The forbidden gap of YGe is 0 eV, as it is metallic. Ag2GeS3 exhibits a forbidden gap of 1.98 eV. Lithium thiogermanate (Eg = 4.13 eV) is a wide-gap material. RhGe4 has no forbidden gap: it is a metal. For GePdYb, the forbidden gap is zero. Iron germanium sulfide is known to have a forbidden gap of about 1.36 eV.